Reported measurements

- TlCdZrF7 (Cmcm): unit cell (measured) b = 11.099 Å
- Bi2Rh (P21/c, powder, monoclinic alpha, 300 K): unit cell (measured) b = 6.794 Å, c = 6.962 Å
- KNaTeH6O6 (P31c): unit cell (measured) a = 6.55 Å, c = 8.98 Å, 11.12 Å³ per atom
- VSb2NCl14 (P21/c): unit cell (measured) 26.48 Å³ per atom
- CuH5C6Se (P42/n): unit cell (measured) a = 17.124 Å, c = 4.186 Å, 11.80 Å³ per atom
- MnH6C6S2N2O6F6 (P-1, 110 K): unit cell (measured) 12.84 Å³ per atom
- PbWO4 (I41/a): unit cell (measured) a = 5.445 Å, c = 12.05 Å, 14.89 Å³ per atom
- Ag2H5C5SNCl2 (P21/c, 293 K): unit cell (measured) 13.36 Å³ per atom
- C8H24Br3N4O4Pd (C2, 93 K): unit cell (measured) 9.43 Å³ per atom
- Ti2.07Al2.898Ni1.032 (P63/mmc): unit cell (measured) a = 5.015 Å, c = 8.225 Å
- SmCeI4 (C2/c): unit cell (measured) b = 14.728 Å
- Pd3Bi2Se2 (C2/m, powder, 293 K): unit cell (measured) a = 11.748 Å, b = 8.433 Å, c = 8.422 Å
- TcO2 (P21/c, powder): unit cell (measured) a = 5.689 Å, b = 4.755 Å, c = 5.519 Å
- CaRhO3 (Cmcm, powder): unit cell (measured) a = 3.101 Å, b = 9.855 Å, c = 7.264 Å
- NpPd3 (Pm-3m): unit cell (measured) a = 4.095 Å, 17.17 Å³ per atom
- NaLa(WO4)2 (I41/a): unit cell (measured) a = 5.355 Å, c = 11.667 Å
- RbC3O3N7 (Pca21, 153 K): unit cell (measured) a = 10.203 Å, b = 9.936 Å, c = 7.395 Å, 13.39 Å³ per atom
- GdCdPd (P-62m): unit cell (measured) a = 7.582 Å, c = 3.918 Å
- Li5FeO4 (Pbca): unit cell (measured) a = 9.159 Å, b = 9.218 Å, c = 9.213 Å, 9.72 Å³ per atom
- LaCuSeO (P4/nmm, powder): unit cell (measured) a = 4.067 Å, c = 8.797 Å
- CeSiOs (P4/nmm): unit cell (measured) a = 4.159 Å, c = 6.943 Å, 20.02 Å³ per atom
- Mn3O4 (I41/amd, 295 K): unit cell (measured) a = 5.769 Å, c = 9.46 Å, 11.25 Å³ per atom
- FeSe (P4/nmm, powder): unit cell (measured) a = 3.771 Å, c = 5.521 Å
- C2H6ON7 (P21/c, 293 K): unit cell (measured) 9.15 Å³ per atom